Bandgap
- SrLiAl3N4: 4.7 eV
- lithium orthotantalate: 4.65 eV
- LiLa3SnS7: 2.4 eV
- LiMgP0.83V0.17O4: 3.9 eV
- lithium indium oxide: 4.0 eV
- trilithium phosphate (Li3PO4): 8.0 eV
- Li0.6Ag0.4GaS2: 3.4 eV
- lithium triniobate (LiNb3O8): 3.71 eV
- Lu3NbO7: 3.8 eV
- LuPd2Sn: 0 eV